Band gap
- TiB: 0 eV
- LuRuB2: 0 eV
- MnB2: 0 eV
- CaB6: 1.0 eV
- B2S3: 3.7 eV
- BaBiBS4: 2.34 eV
- MoB: 0 eV
- BaAl2B2O7: 6.19 eV
- LuB12: 0 eV
- Sr2Co(BO3)2: 3.5 eV